For Sn3PO4F3, the band gap is approximately 4.31 eV. With a band gap of about 3.9 eV, tin dichloride is a wide-gap material. With a band gap of approximately 1.07 eV, SnZrSe3 is a semiconductor. Zr5Sn3 is a metallic conductor, and has no band gap. SnS1.74Se0.26 has a wider band gap (1.92 eV) than ditin trisulfide (1.1 eV).